Band-gap energy
- Rb1.56Ni0.78Ti7.22O16: 2.45 eV
- V3Ni: 0 eV
- LaNi3Cu2: 0 eV
- Ni3V2O8: 2.29 eV